Experimental results

## Li (Im-3m, 298 K)
Measured results
elastic constant C44: 8.8 GPa

## Te (P3121)
Measured results
elastic constant C44: 31 GPa